Table 8. Band gap of some solids
Material	Eg (eV)
PbFe2Te4	0.55
Pb9As4S15	1.6
Pb5(VO4)3Cl	2.99
Pb2MoO5	4.25
AgPbBiTe3	0.28
Pb2Pd	0
PbSnF4	3.5
Pb4SCl6	2.5
PbGeS3	2.57
Pb5Ge3O11	3.2